Values from experiment

WS2 (P-6m2, film, 1 layer, 297 K): Redshift of the indirect exciton (conduction K to valence Gamma) of monolayer WS2 per 1% of the SUM of the two in-plane tensile strains (1% equibiaxial strain counts as 2%); positive means the energy falls under tension by measurement -> value 92 meV/%
InSe (R3m, gamma, layered, 300 K): magnitude of redshift of transition A (gap) per 1% uniaxial tensile strain by measurement -> value 118 meV/%